LaAgSb2 is metallic, so its energy gap is 0 eV.

Ag0.5In0.5ZnS2 is a semiconductor. Its energy gap is 1.95 eV.

Ag2BaGeSe4 has an energy gap of 1.57 eV.

ZnAg has an energy gap of 0 eV. It is a metal.

AgI (wurtzite) (Eg = 3.0 eV) is a semiconductor.

What is the energy gap of Ag0.5Ga0.5Ge0.5Se2? It is 1.86 eV.